Values from experiment

| formula | value [K], lab-measured |
|---|---|
| GaAs (P63mc, nanostructure): Lower bound on the local ferromagnetic ordering temperature of wurtzite GaAs with 5% of the Ga replaced by Mn: remanence and hysteresis persist up to 33 K. The coupling is confined to regions 15-30 nm across, so the whole is superparamagnetic (blocked below about 17 K), without long-range order | 33 |
| SrAl4 (I4/mmm): Charge-density-wave ordering temperature of undoped SrAl4, the reference for a Ba-substituted series in which it falls as Ba replaces Sr and vanishes near 50% Ba | 236 |
| B2Mo (P6/mmm): Superconducting transition temperature (90% of normal-state resistivity) of AlB2-type MoB2 under a pressure of 91.4 GPa | 31.5 |
| Nb3Al (Pm-3n, polycrystal): Superconducting transition temperature of A15 Nb3Al with about half of the Al replaced by Sn; this approximate value is the broad minimum of Tc across the Nb3Al-Nb3Sn solid solution | 15.3 |
| Y2Mn2O7 (Fd-3m, powder): Curie-Weiss temperature of paramagnetic Y2Mn2O7; a positive value means that the net exchange between Mn spins favours parallel alignment | 52.2 |
| Mg (P63/mmc, powder): Melting temperature of hcp magnesium under a pressure of 5 GPa (the temperature itself, not a shift; 923 K at ambient pressure) | 1200 |
| Fe (Im-3m): Ferromagnetic Curie temperature of pure bcc Fe, the undoped reference of a Ru-substitution series | 1043 |
| LiNbO3 (R3c): Ferroelectric Curie temperature of congruent LiNbO3 with no Ta (x = 0 of the LiNb1-xTaxO3 series) | 1415 |